Some typical values of the bandgap are 3.14 eV for Sr3Sc2Cu2S2O5, 2.1 eV for Cu2WS4, 1.77 eV for Ba3In2Cu2S2O5, 0.88 eV for Cu3YSe3, 2.06 eV for BaScCuS3 and 1.7 eV for KHfCuS3.